Cadmium tellurite (CdTeO₃) has a 3.9 eV gap. What is the gap of KCdCO₃F? It is 5.11 eV. What is the gap of cadmium tin diphosphide (CdSnP₂)? It is around 1.17 eV. The accepted value for the gap of Cd0.2995Hg0.7005Te is 0.23 eV.